NaInS0.5Se1.5 is characterized by a forbidden gap of around 2.48 eV. The forbidden gap of mercury thioindate (HgIn2S4) is 2.0 eV. What is the forbidden gap of CuInS0.4Se1.6? It is around 0.99 eV. Mg2In is metallic, so its forbidden gap is 0 eV. Another example is cadmium indium sulfide (CdIn2S4), with a forbidden gap of 2.28 eV. InMg3 is a metallic conductor, and has no forbidden gap.